Zinc has no forbidden gap: it is a metal.

Another example is Li0.8Zn0.2Ge1.8Ga0.2N3, with a forbidden gap of 3.54 eV.